Values from experiment

compound	value (measured) [Sr fraction x]
LaTiO3 (Pnma, polycrystal): Largest Sr fraction x at which La1-xSrxTiO3 keeps the orthorhombic Pbnm structure of LaTiO3; with more Sr it is Ibmm, and cubic from x = 0.80	0.3
LaRhO3 (Pnma, film, 12 nm): Sr fraction x on the La site at which La1-xSrxRhO3 films strained to SrTiO3 turn from insulating to metallic (the transport gap closes) as x rises	0.4
LaTiO3 (Pnma, polycrystal): Sr fraction x (±0.005) in La1-xSrxTiO3 at which the non-metallic (polaronic) antiferromagnetic phase reaches its limit and the transition to a metal begins; the two phases coexist up to x = 0.08	0.045